UBi₂ has no band gap: it is a metal.

UPt₄Au has a band gap of 0 eV. It is a metal.

U₃Si has no band gap: it is a metal.

URh₂Ge₂ is a metallic conductor, and has no band gap.

Consider Tm(IO₃)₃, which has a band gap of around 4.1 eV.

Lu0.5Tm0.5VO4 is a wide-gap material. Its band gap is about 3.66 eV.